The conduction band of BaGa2SnSe6 lies 1.95 eV above its valence band. The band gap of Cu1.85Zn0.66Cd0.44SnS4.1 is around 1.41 eV.